E_g(Tl₃Bi₃(PS₄)₄) = 1.88 eV. The valence and conduction bands of GaP0.5As0.5 are separated by 2.03 eV.